Hg2Na is metallic, so its forbidden gap is 0 eV.

For Hg3Te2Br2, the forbidden gap is approximately 2.7 eV.

CaHg is a metallic conductor, and has no forbidden gap.

Eg(mercury chromium sulfide) = 1.4 eV.

Mercury indium selenide (HgIn2Se4) exhibits a forbidden gap of 1.45 eV.

Hg3Mg5 has a forbidden gap of 0 eV. It is a metal.

Hg2GeSe4 and Cs2Hg3S4 have forbidden gaps of 1.17 and 2.81 eV, respectively.

For Tl2Hg3S4, the forbidden gap is 2.05 eV.

Tl2Hg3Te4 (Eg = 0.9 eV) is a semiconductor.